Lanthanum tantalum oxynitride (LaTaON₂) ($E_g$ = 2.0 eV) is a semiconductor.

LaInPt has no band gap: it is a metal.

Another example is LaFS0.11Se0.89, with a band gap of 2.23 eV.

SrLa₄Ti₄O₁₅ ($E_g$ = 3.82 eV) is a wide-gap material.